Another example is Bi4B2O9, with a band gap of around 3.02 eV. The conduction band of Ba2LaBiO6 lies 1.6 eV above its valence band.